Table 3. Forbidden gap of some solids
Material	Eg (eV)
NaBiO3	2.6
Cs2NaYI6	3.65